Table 5. Gap of some solids
Material	$E_g$ (eV)
rhodium diphosphide (RhP2)	1.0
SrPt3P	0